Measured properties

formula & method & value [Mn fraction x] \\
\hline
HgSe (F-43m, 4.2 K): Fraction x of Hg replaced by Mn at which Hg1-xMnxSe changes from a zero-gap semiconductor with inverted bands (lower x) to a positive-gap one with normal band order (higher x), at 4.2 K & experiment & 0.06 \\
CdS (P63mc): Approximate Mn fraction x at which the band gap of Cd1-xMnxS single crystals is lowest: the gap first falls as Mn replaces Cd, passes through this minimum, then rises linearly with x for x of 0.1 and above (crystals up to x = 0.4) & experiment & 0.03 \\